MgYb₂S₄ exhibits a band gap of approximately 2.5 eV. The valence and conduction bands of MgEr₂S₄ are separated by 2.38 eV. Cd0.56Mg0.44Se is a semiconductor whose band gap is 2.7 eV. The band gap of MgB₇ is 1.9 eV. BaMgF₄ is an insulator whose band gap is approximately 9.5 eV. Eu(MgBi)₂ possesses a band gap of 0.3 eV. For Mg₂PN₃, the band gap is 5.0 eV. Mg₃Pb₃TeP₂O₁₄ (Eg = 4.96 eV) is a wide-gap material. HgMg is a metallic conductor, and has no band gap. The band gap in Mg₃Al₂Si₃O₁₂ amounts to about 8.7 eV.